Table 8. Band-gap energy of some solids
Material	Eg (eV)
Ag0.5In0.5ZnS2	1.95
InI₃ (P21/c)	2.71
Ag₂In₂GeSe₆	1.55
Ga0.878In0.122As0.113Sb0.887	0.58
InCuSnS₄	1.52
SnIn₄S₈	2.0
copper indium diselenide (CuInSe₂)	1.02
BaIn₂O₄	2.8
In0.4Ga1.6HgSe4	1.99
Pt₃In₂	0